Values from experiment

PrCoGe (P4/nmm, down to 1.6 K, by magnetic susceptibility and neutron diffraction, on a powder) by measurement -> magnetic order none
Ni3S2 (R32, at low temperatures, from the magnetic susceptibility, on a single crystal and polycrystals) by measurement -> magnetic order none
CrGe (P213, down to 1.8 K, by magnetic susceptibility, on a single crystal) by measurement -> magnetic order none
Al8EuFe4 (I4/mmm, of the Fe moments, with the Eu moments also ordered, from susceptibility and Mössbauer spectra, at low temperature, for Fe) by measurement -> magnetic order antiferromagnetic
NdSe (Fm-3m, in an fcc type II pattern, at 4.2 K, by neutron diffraction) by measurement -> magnetic order antiferromagnetic
V3Sb2 (R-3m, down to 1.8 K, from the magnetic susceptibility, on a polycrystal) by measurement -> magnetic order none
C2CeCo (Cc, a paramagnetic Kondo lattice) by measurement -> magnetic order none
LiCrS2 (P-3m1, in a 120° pattern, at low temperature) by measurement -> magnetic order antiferromagnetic